CeNi is a metal, with no band gap.

It takes approximately 1.1 eV to lift an electron across the band gap of bismuth nickelate.

UNi2In has a band gap of 0 eV. It is a metal.

Ni(CN)2 has a 2.0 eV band gap.

What is the band gap of NiZr? It has none, as it is a metal.

For ErNi2B2C, the band gap is zero.